Values from experiment

SrCl2 (Fm-3m, 195 K) | experimental | elastic constant C12 16.4 GPa
Co (P63/mmc, 300 K) | experimental | elastic constant C12 165 GPa
Mo3Sb5.5Te1.5 (Im-3m, cubic, 300 K) | experimental | elastic constant C12 70 GPa
Fe2NiO4 (Fd-3m) | experimental | elastic constant C12 160.7 GPa